Take the band gap of NH₄Be₂BO₃F₂ to be 8.12 eV.

Beryllium monosulfide (BeS) possesses a band gap of 5.5 eV.